Table 9. Band gap of some solids
Material	$E_g$ (eV)
Ce₂Zn₁₇	0
CeRhSn₂	0
CeORuP	0
Cs3Bi2Br4.48Cl4.52	2.78
CsSnBr0.99Cl2.01	2.42
Li₆PS₅Cl	3.88
CsPbBr2.4Cl0.6	2.41
Cs₂In₂Cl₆	3.0
Bi₂ClIO₂	1.86
Bi₁₂O₁₅Cl₆	2.54